Measured properties

| compound | unit cell, measured |
|---|---|
| DyRh6Ge4 (P-6m2) | a = 7.15 Å |
| Ti2Ga3 (P4/m) | a = 6.28 Å, c = 4.01 Å, 15.8 Å³ per atom |
| Mo3Re2Si3 (I4/mcm, tetragonal D8m (W5Si3 type), 300 K) | a = 9.54 Å, c = 4.91 Å |
| Li2NiO2 (Immm) | a = 2.78 Å, b = 3.74 Å, c = 9.03 Å, 9.4 Å³ per atom |
| Ba2YHO3 (P4/nmm, powder, anion-ordered Ruddlesden-Popper-type layered perovskite, tetragonal) | a = 4.38 Å, c = 13.82 Å |
| Ta0.985S2 (P-3m1, doped, 1T, nearly-commensurate CDW) | c = 5.9 Å |
| TbClO (P4/nmm, powder, 293 K) | a = 3.93 Å, c = 6.66 Å |
| Gd2Zn17 (R-3m) | a = 8.99 Å, c = 13.17 Å, 16.2 Å³ per atom |
| H16PbC6N2Cl4 (P21/c, 173 K) | 12.0 Å³ per atom |
| C14H10CoN8O2 (C2/m, 293 K) | 11.4 Å³ per atom |
| LiNbIn0.032O3 (R3c) | a = 5.16 Å, c = 13.87 Å |
| GdCo5 (P6/mmm) | a = 4.96 Å, c = 3.97 Å |